Band gap
- Sr₂GaNbO₆: 3.8 eV
- SrAlSiH: 0.63 eV
- SrCdSnS₄: 2.05 eV
- SrPt₃P: 0 eV
- Sr₂Nb₂O₇: 3.9 eV
- SrNb₂O₆: 4.18 eV
- SrPbO₃: 1.76 eV
- BaSrTa₂(NO₂)₂: 1.95 eV
- Ba0.6Sr0.4TiO3: 3.1 eV
- SrCdSnSe₄: 1.54 eV